Consider Y₂SiO₅, which has an energy gap of about 6.69 eV.

Rh₂Y₃ is a metallic conductor, and has no energy gap.

The valence and conduction bands of Y₂O₂S are separated by around 4.7 eV.

Pb₃Y is metallic, so its energy gap is 0 eV.